Table 6. Band gap of some solids
Material	E_g (eV)
Mg3P2	1.6
Hg3Mg5	0
MgAl2S4	4.14
LiMgBi	0.4
Ba2Mg(BO2)6	6.97
CaMg2AlN3	3.54